composition & method & value [at.% Ta] \\
\hline
Ti5Sn3 (P63/mcm, 1173 K): Maximum solid solubility of Ta in Ti5Sn3 at 1173 K, in atomic percent of all atoms in the phase (a solubility limit from the Ti-Ta-Sn isothermal section, not an energy) & experiment & 5.9 \\